Values from experiment

ZnSiAs2 (I-42d) by measurement -> melting point 1369 K
SrHg (Pm-3m, polycrystal) by measurement -> melting point 1122 K
TaB2 (P6/mmm) by measurement -> melting point 3313 K
NaNO2 (Immm, powder) by measurement -> melting point 554 K